Reported measurements

C7H5ClNO (P-1, 293 K) was studied experimentally, and its unit cell equals 11.45 Å³ per atom.
As measured, C20H12N4NiS8 (P-1, 293 K) is found to have a unit cell of 13.13 Å³ per atom.